Rb₇Sb₃Cl₁₆ is a wide-gap material with a band gap of about 3.27 eV.

Another example is CsPbBr2.4Cl0.6, with a band gap of 2.41 eV.